Measured properties

Q: What magnetic order has been measured for FeNi3 (Pm-3m)?
A: ferromagnetic.

Q: What magnetic order has been measured for CsEuBr3 (Pnma, by magnetic susceptibility and heat capacity, on a polycrystal, at low temperature)?
A: antiferromagnetic.